The band gap is 0 eV for CeSn3, 4.2 eV for sodium metastannate, 0 eV for ZrNi2Sn, 0.91 eV for SnS0.3Se0.7, 1.01 eV for Cu1.95Zn1.1Sn0.96Se4 and 3.02 eV for CsGaSnS4.